For Cu2.06Zn1.02Ge0.57Si0.41Se4, the band gap is about 1.54 eV. LaRhSi has no band gap: it is a metal.